CoLu3 is a metallic conductor, and has no band gap.

Cu2Lu has a band gap of 0 eV. It is a metal.

The band gap of lutetium (Lu) is 0 eV, as it is metallic.

LuRuB2 is metallic, so its band gap is 0 eV.